Table 4. Band gap of some solids
Material	$E_g$ (eV)
Cu₆Si₆O₁₈	3.52
Si₆O₃H₆	2.6
Ca₂Si₅N₈	4.96
CeCoSi	0
CaMgSi	0.26
LiLaSiS₄	3.71